| Material | Eg (eV) |
|---|---|
| Ag2Nb4O11 | 3.1 |
| Nb5SiB2 | 0 |